EuS is a semiconductor. Its gap is about 1.65 eV. For CuIn5S8, the gap is 1.3 eV. CuSnCrS4 is characterized by a gap of approximately 0.9 eV. GeSnS3 is characterized by a gap of 2.23 eV.